Table 5. Bandgap of some solids
Material	$E_g$ (eV)
CePt3B	0
uranium diboride (UB2)	0
GdAB	7.08
CsGeB3O7	5.76